The band-gap energy is 0 eV for OsBe₂, 1.4 eV for OsSi₂, 0 eV for IrOs₃, 0 eV for OsNb₃, 0 eV for OsZrP, 2.3 eV for Os₂Si₃, 0 eV for Y₃Os₈B₆, 0 eV for LaOs₂, 0.3 eV for CeOs₄P₁₂ and 0 eV for YOs₃B₂.